The band gap is 4.7 eV for SrLiAl3N4, 2.57 eV for Ba2AlSbS5, 0 eV for UAlRh, 0 eV for niobium trialuminide (Al3Nb), 0 eV for ZrNi2Al, 2.55 eV for silver aluminium diselenide, 0 eV for Ca2Al3Si4, 7.6 eV for strontium hexaluminate, 5.6 eV for lanthanum aluminate and 0 eV for CePtAl3.